EuCu3Fe4O12 has a forbidden gap of 0.12 eV.

Eg(cesium europium bromide) = 2.9 eV.